LaZrO2N
Band gap: 2.8 eV

Zn0.4Mg0.6WO4
Band gap: 4.76 eV

copper scandium oxide
Band gap: 3.5 eV

KZn2BO3Cl2
Band gap: 6.39 eV

calcium ruthenium trioxide (CaRuO3)
Band gap: 0 eV

Mg0.27Zn0.73O
Band gap: 3.92 eV